Reported measurements

When CsSn0.28Ge0.72Br3 (R3m, diffuse reflectance) is measured, the band gap is 2.3 eV. Researchers measured InSb0.086P0.914 (F-43m, optical absorption (Reihlen 1990 data, 10 K) and found that its band gap is 1.17 eV. When LiTaO3 (R3c, powder, diffuse reflectance) is measured, the band gap is 4.53 eV. When Sb0.67Bi0.33SI (Pnma, film) is measured, the band gap is 1.62 eV. When P0.5As0.5 (Cmce, absorption edge from polarised infrared reflection) is measured, the band gap is 0.26 eV. When NiI2 (R-3m, photocurrent spectroscopy, 300 K) is measured, the band gap is 1.4 eV. Researchers measured Ca0.95Mn0.05MoO4 (I41/a, tetragonal scheelite, UV-vis diffuse reflectance) and found that its band gap is 3.76 eV. Researchers measured BaS (Fm-3m, an indirect gap, at an unstated temperature) and found that its band gap is 3.81 eV. When CsYbZnS3 (Cmcm, (010) face, optical measurement on a crystal face) is measured, the band gap is 2.61 eV. When Bi4O5Br2 (P21, powder, monoclinic, UV-Vis diffuse reflectance) is measured, the band gap is 2.27 eV. Researchers measured CuAlSe2 (I-42d, diffuse reflectance) and found that its band gap is 2.61 eV. Researchers measured CdSiP2 (I-42d) and found that its band gap is 2.2 eV.